Table 1. Band-gap energy of some solids
Material	E_g (eV)
Na8Pb2(Ge2S6)2	2.43
PbHfO3	3.4